The valence and conduction bands of PrZnAsO are separated by 1.9 eV.

The band gap of EuNbO4 (4.73 eV) is narrower than that of MgO (7.8 eV).

Take the band gap of BaY2NiO5 to be around 2.3 eV.

Ca2Os2O7 and GdAl3(BO3)4 have band gaps of 0.24 and 7.08 eV, respectively.